The band gap of Pb0.8Sn0.2Te (0.2 eV) is narrower than that of Pb2P2Se6 (1.88 eV). How wide is the band gap in CsPb2Cl1.77Br3.23? It's approximately 3.91 eV. TlPb2Br3I2 is known to have a band gap of about 2.53 eV. The conduction band of Pb5S2I6 lies 1.8 eV above its valence band. Pb5Sb8S17 has a band gap of about 1.5 eV.